It takes approximately 1.15 eV to lift an electron across the forbidden gap of Sr3.00N0.92O0.060Sb1.00.

K3Li2Nb5O15 possesses a forbidden gap of 3.2 eV.

How wide is the forbidden gap in Gd2SeO2? It's 3.6 eV.

It takes 7.2 eV to lift an electron across the forbidden gap of ScPO4.

Sr2Ta2O7 possesses a forbidden gap of 4.6 eV.

With a forbidden gap of 4.3 eV, PbSeO4 is a wide-gap material.